Table 6. Band gap of some solids
Material	$E_g$ (eV)
BiSnSbO₆	2.83
Cs(SbS₂)₂	2.05
ScNiSb	0.38
SbSeBr	1.84
Gd₄GaSbS₉	2.41
Pb₇Sb₈S₁₉	1.4
Na(FeSb₃)₄	0
Ga0.938In0.062As0.059Sb0.941	0.64
Cs3(Sb0.43Bi0.57)2Br9	2.11
MnSb₂S₄	1.0